Experimental results

Nb2Cu3O8 (P-1, polycrystal, 95% dense, 295 K) by measurement -> thermal conductivity 6.1 W/(m K)
TlSbS2 (P-1, 300 K) by measurement -> thermal conductivity 1.2 W/(m K)
Ge2Sb2Te5 (P-3m1, film, subtracted, 300 K) by measurement -> thermal conductivity 0.45 W/(m K)
CsPbBr3 (Pnma, 310 K) by measurement -> thermal conductivity 0.51 W/(m K)
SiO2 (P3221, along c, 300 K) by measurement -> thermal conductivity 10 W/(m K)
Y3Fe5O12 (Ia-3d, 300 K) by measurement -> thermal conductivity 6.6 W/(m K)
BaSnO3 (Pm-3m, polycrystal, 95% dense, 295 K) by measurement -> thermal conductivity 9.7 W/(m K)
SrCl2 (Fm-3m, 300 K) by measurement -> thermal conductivity 2.3 W/(m K)
CaMoO4 (I41/a, along c, 295 K) by measurement -> thermal conductivity 3.8 W/(m K)
La3Ga5SiO14 (P321, in the basal plane, 300 K) by measurement -> thermal conductivity 1.3 W/(m K)
Cu0.68Ag0.3InTe2 (I-42d, 295 K) by measurement -> thermal conductivity 1.9 W/(m K)
Pb0.7Sn0.3Se0.7Te0.3 (Fm-3m, subtracted, 295 K) by measurement -> thermal conductivity 0.55 W/(m K)